- Ga2.84Ge0.16Fe (P42/mnm): saturation moment per atom (experimental) 0.02175 μB
- DyCo3B2 (P6/mmm): saturation moment per atom (experimental) 1.573 μB
- ZrFe2 (Fd-3m, 4.2 K): saturation moment per atom (experimental) 1.153 μB
- VBO3 (R-3c): saturation moment per atom (experimental) 0.362 μB
- YCo5 (P6/mmm): saturation moment per atom (experimental) 1.367 μB
- MnPtGa (P63/mmc, powder, Ni2In type): saturation moment per atom (experimental) 1.05 μB
- CoFeMnSi (F-43m, 5 K): saturation moment per atom (experimental) 1.012 μB
- TbMn5CrSn6 (P6/mmm, 4.2 K): saturation moment per atom (experimental) 0.2077 μB
- MnCo2Ge (Fm-3m): saturation moment per atom (experimental) 1.219 μB
- CoPd3 (Fm-3m): saturation moment per atom (experimental) 0.85 μB
- HoFe11Mo (I4/mmm, 5 K): saturation moment per atom (experimental) 0.7462 μB
- EuGa2Al2 (I4/mmm, tetragonal ordered BaAl4-type, Al on 4d and Ga on 4e, 1.8 K): saturation moment per atom (experimental) 1.4 μB